Table 3. Band-gap energy of some solids
Material	$E_g$ (eV)
sodium iodide (NaI)	5.9
BaBrI	5.58
Ag3SI (β)	1.11
rubidium iodide	6.1